Another example is Cs2ZnGe3S8, with a bandgap of 3.32 eV.

Manganese monogermanide has no bandgap: it is a metal.

With a bandgap of 4.31 eV, Sr2ZnGe2O7 is a wide-gap material.

GeTa3 is metallic, so its bandgap is 0 eV.

How wide is the bandgap in K2Hg3Ge2S8? It's around 2.7 eV.

The bandgap of germanium(IV) selenide is approximately 2.5 eV.

Magnesium metagermanate is known to have a bandgap of 5.68 eV.

GeLaPt has no bandgap: it is a metal.

Na8Sn2(Ge2S6)2 is a semiconductor whose bandgap is 2.06 eV.

Consider GeS0.39Se0.61, which has a bandgap of approximately 1.33 eV.